Experimental results

compound & method & unit cell \\
\hline
ZnGaFeO4 (Fd-3m) & experiment & a = 8.379 Å \\
C12H36Br2P4Tc (I-42m, 150 K) & experiment & a = 9.477 Å, c = 12.123 Å \\